Pb2Ru2O6.5 is a metal, with no band gap. BaFe₂(PO₄)₂ is a semiconductor whose band gap is about 1.5 eV. Ga1.2In0.8O3 is characterized by a band gap of around 3.82 eV. Another example is mercury oxide (HgO), with a band gap of about 2.2 eV.